{"formula": "MoTe2 (P63/mmc)", "source": "experimental", "elastic constant C33 [GPa]": 54}
{"formula": "Ge3Pb5O11 (P3, 298 K)", "source": "experimental", "elastic constant C33 [GPa]": 93}
{"formula": "YVO4 (I41/amd, zircon, 300 K)", "source": "experimental", "elastic constant C33 [GPa]": 313.7}
{"formula": "BaClF (P4/nmm)", "source": "experimental", "elastic constant C33 [GPa]": 65.6}
{"formula": "Ca3TaGa3(SiO7)2 (P321, 4.2 K)", "source": "experimental", "elastic constant C33 [GPa]": 218.3}
{"formula": "Ru (P63/mmc)", "source": "experimental", "elastic constant C33 [GPa]": 640.5}
{"formula": "CeRu2Si2 (I4/mmm, tetragonal ThCr2Si2-type, 300 K)", "source": "experimental", "elastic constant C33 [GPa]": 121.5}
{"formula": "MgCO3 (R-3c)", "source": "experimental", "elastic constant C33 [GPa]": 157}
{"formula": "KN3 (I4/mcm)", "source": "experimental", "elastic constant C33 [GPa]": 32.3}
{"formula": "Cd (P63/mmc, at 300 K, by ultrasonic pulse-echo, on a single crystal)", "source": "experimental", "elastic constant C33 [GPa]": 50.9}
{"formula": "TaSi2 (P6222)", "source": "experimental", "elastic constant C33 [GPa]": 476.7}
{"formula": "NdScO3 (Pnma)", "source": "experimental", "elastic constant C33 [GPa]": 307.9}
{"formula": "BN (P63/mmc, hexagonal layered)", "source": "experimental", "elastic constant C33 [GPa]": 27}
{"formula": "Lu (P63/mmc)", "source": "experimental", "elastic constant C33 [GPa]": 80.86}
{"formula": "AlN (P63mc, wurtzite)", "source": "experimental", "elastic constant C33 [GPa]": 402}
{"formula": "K3NaCr2O8 (P-3m1, 295 K)", "source": "experimental", "elastic constant C33 [GPa]": 64.4}
{"formula": "CrSi2 (P6422)", "source": "experimental", "elastic constant C33 [GPa]": 385.2}
{"formula": "Pr (P63/mmc, 295 K)", "source": "experimental", "elastic constant C33 [GPa]": 57.4}
{"formula": "KC8 (Fddd)", "source": "experimental", "elastic constant C33 [GPa]": 47}
{"formula": "CaWO4 (I41/a, 1.5 K)", "source": "experimental", "elastic constant C33 [GPa]": 132.4}
{"formula": "SrSO4 (Pnma, 100 K)", "source": "experimental", "elastic constant C33 [GPa]": 112}
{"formula": "Ru (P63/mmc)", "source": "experimental", "elastic constant C33 [GPa]": 624}
{"formula": "CaNdGa3O7 (P-421m, 295 K)", "source": "experimental", "elastic constant C33 [GPa]": 187}
{"formula": "TeO2 (P41212, 0 K)", "source": "experimental", "elastic constant C33 [GPa]": 115.6}
{"formula": "NdGaO3 (Pnma, 77 K)", "source": "experimental", "elastic constant C33 [GPa]": 326.3}
{"formula": "Al0.6Sc0.4N (P63mc, film, wurtzite)", "source": "experimental", "elastic constant C33 [GPa]": 195}
{"formula": "Si(NiO2)2 (Pnma, 293 K)", "source": "experimental", "elastic constant C33 [GPa]": 340}
{"formula": "SiC (P63mc, 6-layer polytype, 300 K)", "source": "experimental", "elastic constant C33 [GPa]": 553}
{"formula": "Ca3TaGa1.5Al1.5Si2O14 (P321, 296 K)", "source": "experimental", "elastic constant C33 [GPa]": 232.8}
{"formula": "Al2O3 (R-3c, 300 K)", "source": "experimental", "elastic constant C33 [GPa]": 498.1}
{"formula": "GaPO4 (P3121)", "source": "experimental", "elastic constant C33 [GPa]": 102.1}
{"formula": "HoNi2B2C (I4/mmm, 77 K)", "source": "experimental", "elastic constant C33 [GPa]": 282}